SrPt2Bi2 is metallic, so its band gap is 0 eV.

LaPt2 has no band gap: it is a metal.

The accepted value for the band gap of rubidium hexaiodoplatinate (Rb2PtI6) is 1.33 eV.

The band gap of UPt4Au is 0 eV, as it is metallic.

Y3Pt4Ge13 is a metallic conductor, and has no band gap.

The accepted value for the band gap of caesium hexachloroplatinate is about 2.16 eV.